| Compound | Band gap (eV) |
|---|---|
| Ba₂ZnS₃ | 3.18 |
| Ba₂GaSe₄ | 1.63 |
| BaY₂NiO₅ | 2.3 |
| BaZrN₂ | 1.97 |
| BaTa₂O₆ | 4.1 |
| BaGa₂Sb₂ | 0.35 |